Some typical values of the bandgap are 3.63 eV for SrZnGeS4, 0 eV for Nb3Ge, 0 eV for CoGe, 1.36 eV for Fe2GeS4, 2.3 eV for GeFe2O4, 2.6 eV for Tl2Ge2S5, 0 eV for FeGeU, 0.7 eV for GeTe, 2.0 eV for Sr2GeSe4 and 2.35 eV for Eu2ZnGe2S6O.